Ag2GeTe3 exhibits a band gap of 0.25 eV. The valence and conduction bands of Cs2AgSbBr6 are separated by 1.64 eV. Take the band gap of AgI (wurtzite) to be about 3.0 eV. What is the band gap of AgBi2? It has none, as it is a metal. Cd2GaAgS4 is a semiconductor. Its band gap is 2.28 eV. AgScO2 ($E_g$ = 3.8 eV) is a wide-gap material.